Eg(EuCu₂SnSe₄) = 1.55 eV. Ag₂SnSe₃ has a bandgap of around 0.81 eV. BGSe is known to have a bandgap of about 2.64 eV. The bandgap of CuGaSnSe₄ is 1.42 eV. Cadmium chromium selenide is a semiconductor whose bandgap is 1.3 eV. The bandgap is 2.58 eV in YCuOSe, against 1.4 eV in AgGa0.5In0.5Se2. Sr₃Ge₂O₄Se₃'s bandgap is 2.96 eV. Consider ZnCdSe₂, which has a bandgap of 2.1 eV. Cadmium selenogallate (CdGa₂Se₄) (Eg = 2.43 eV) is a semiconductor.